The band gap is 3.0 eV for LiBi4Nb3O14, 0 eV for LuAl3, 1.26 eV for La3LuSe6, 8.27 eV for lutetium orthophosphate (LuPO4), 4.48 eV for Lu2SO2 and 0 eV for Ir2Lu.